Measured properties

Task: give the experimental result for NdSb (Fm-3m).
Answer: unit cell a = 6.319 Å, 31.54 Å³ per atom

Q: What unit cell has been measured for Sr2ZnWO6 (P21/c, powder)?
A: a = 5.63 Å, b = 5.606 Å.